V₃Pt has no energy gap: it is a metal. The energy gap of Ce₃PtIn₁₁ is 0 eV, as it is metallic. LaPt₂Si₂ has no energy gap: it is a metal. Li₂Pt₃B is a metallic conductor, and has no energy gap.